Ce2Zn17 is a metallic conductor, and has no gap. For Zn2Te3O8, the gap is about 3.75 eV. Going from ZnSb to Cd0.9716Zn0.0284Te, the gap rises from 0.56 eV to 1.53 eV.